Band gap
- ThGa2: 0 eV
- GaNb4S8: 0.13 eV